Measured properties

compound & method & value [eV] \\
\hline
In2O3 (Ia-3, polycrystal): Position inside the In2O3 band gap of the optical transition that appears in reflectance when trivalent Bi replaces In, assigned to an occupied Bi-induced in-gap state (the abstract gives neither the Bi content nor the reference band edge) & experiment & 1.2 \\
SnO2 (P42/mnm, film): Band-gap bowing parameter b of rutile Sn1-xGexO2, defined by Eg(x) = x Eg(GeO2) + (1-x) Eg(SnO2) - b x(1-x), so positive b puts the gap below the linear interpolation; fitted to films with x = 0 to 0.96, end members fixed at 3.81 eV (SnO2) and 4.68 eV (GeO2) & experiment & 1.2 \\
Na (Im-3m): Formation energy of a single Na vacancy in bcc sodium (positive = energy cost to create it), from the equilibrium vacancy concentration between 60 and about 90 degC; uncertainty 0.05 eV & experiment & 0.4 \\
InP (F-43m, 77 K): Optical position above the valence-band maximum of a deep level in InP that is related to the phosphorus vacancy. The attribution rests on its dependence on phosphorus pressure during annealing; it is not shown to be the isolated vacancy & experiment & 0.74 \\